Values from experiment

PbS0.11Se0.89 (Fm-3m) by measurement -> unit cell a = 6.104 Å